With a band gap of 2.07 eV, La₄InSbS₉ is a semiconductor. CuSbPbS1.5Se1.5 exhibits a band gap of about 1.06 eV. The band gap of ZnHg₃S₂Cl₄ is 2.65 eV. Li₂NiSn₃S₈ possesses a band gap of 1.35 eV. KAgCdS₂ is characterized by a band gap of 1.92 eV. Beryllium monosulfide ($E_g$ = 5.5 eV) is an insulator. Ca₂SnS₄ exhibits a band gap of about 2.32 eV. The accepted value for the band gap of platinum disulphide is about 0.95 eV. Platinum(II) sulfide is characterized by a band gap of about 0.64 eV. Cu0.675Ga0.62Ge0.365S2 has a band gap of about 2.24 eV.